| Crystal | Forbidden gap (eV) |
|---|---|
| yttrium(III) phosphide (YP) | 1.0 |
| As0.19P0.81 | 0.2 |